gadolinium gallium garnet
Bandgap: 5.7 eV

Gd4GaSbS9
Bandgap: 2.41 eV

Gd2Ti2S2O5
Bandgap: 1.88 eV

LaGdCuO4
Bandgap: 1.8 eV

Gd3Ga3Al2O12
Bandgap: 5.96 eV

gadolinium aluminium borate (GdAl3(BO3)4)
Bandgap: 7.08 eV

GdV2BiO8
Bandgap: 2.6 eV

Ge7Ir3
Bandgap: 0 eV

CaPd2Ge2
Bandgap: 0 eV

NaGe3P3
Bandgap: 2.06 eV